{"formula": "ZnCu2SiS4 (Pmn21): Solubility limit of Ge on the Si site: the solid solution based on Cu2ZnSiS4 extends up to this mole percent of Cu2ZnGeS4 along the Cu2ZnSiS4-Cu2ZnGeS4 section (equilibration temperature not given in the abstract)", "source": "lab-measured", "value [mol%]": 50}
{"formula": "LaNbO4 (C2/c, polycrystal): Solubility limit of Ca on the La site of LaNbO4, in mol% of La replaced: upper end of the 0.5 to 1.0 mol% range inferred from Ca enrichment at grain boundaries and impedance of sintered ceramics", "source": "lab-measured", "value [mol%]": 1}